Gap
- Cu2MgSnS4: 1.6 eV
- SnP2S6: 2.3 eV
- CsSnBr0.99Cl2.01: 2.42 eV
- Ge0.825Sn0.175: 0.38 eV
- Sn0.97Ni0.03O2: 3.76 eV
- CsInSnS4: 2.92 eV